Experimental results

TeO2 (P43212, 303 K) was studied experimentally, and its elastic constant C66 equals 65.8 GPa. ZrO2 (P21/c) was studied experimentally, and its elastic constant C66 equals 126 GPa. As measured, TlInSe2 (I4/mcm) is found to have an elastic constant C66 of 11.24 GPa. Ge3Pb5O11 (P3, 298 K) was studied experimentally, and its elastic constant C66 equals 21.1 GPa.